Some typical values of the band gap are 0 eV for Fe3Si, 0 eV for FeGeU, 0 eV for SrCsFe4As4 and 3.2 eV for FeC2(SN)2.